With a bandgap of 1.95 eV, TlGaSnSe4 is a semiconductor. The accepted value for the bandgap of dithallium sulfide (Tl2S) is 1.2 eV. AuTl2 has no bandgap: it is a metal. TlSbP2S6 (Eg = 2.34 eV) is a semiconductor. For Tl2Mn2O7, Eg = 1.6 eV. Elemental thallium (Tl) is a metal (Eg = 0 eV). AuTl has no bandgap: it is a metal. The bandgap is 1.57 eV in Tl2Hg3Se4, against 0.78 eV in TlTaS3. TlBiP2Se6 has a 1.23 eV bandgap.